$E_g$(NaHfCuS3) = 1.5 eV. AsI3(S8)3 is a semiconductor whose forbidden gap is 2.31 eV. The conduction band of CsAgCdS2 lies 2.42 eV above its valence band. Take the forbidden gap of SrS to be 4.1 eV. The forbidden gap of NbS3 (P21/m) (0.38 eV) is narrower than that of Pb3P2S8 (2.4 eV).